Band gap
- BaGa2GeS6: 3.26 eV
- La4Ge3S6O6: 3.67 eV
- K2Hg3Ge2S8: 2.7 eV
- BaCdGeSe4: 1.77 eV
- Cu2.10Zn1.02Ge0.77Si0.20Se4: 1.41 eV
- Zn2GeO4: 4.68 eV